For Sm₂Te₃, the band gap is 0.7 eV.

SmFe₄P₁₂ is metallic, so its band gap is 0 eV.

The accepted value for the band gap of K₃Sm(AsS₄)₂ is about 2.2 eV.

Sm₂Ti₂O₇ is a wide-gap material with a band gap of 3.5 eV.

With a band gap of 5.0 eV, Sm₂O₃ is a wide-gap material.

The valence and conduction bands of SmSF are separated by 2.53 eV.

SmFeO₃ is characterized by a band gap of approximately 2.06 eV.

SmTaO₄ is a wide-gap material whose band gap is approximately 3.68 eV.

Consider Sm₂CuO₄, which has a band gap of 1.2 eV.

Sm is a metallic conductor, and has no band gap.